Another example is Zn₃V₂TeO₁₀, with a band gap of 2.96 eV.

The band gap in Sb₂Te₃ amounts to about 0.3 eV.

CoTe₂ is a metal, with no band gap.

K₂ZnTe₂ possesses a band gap of approximately 3.0 eV.

Pu₂TeO₂ is known to have a band gap of 0.65 eV.

For Cu0.68Ag0.3InTe2, E_g = 0.9 eV.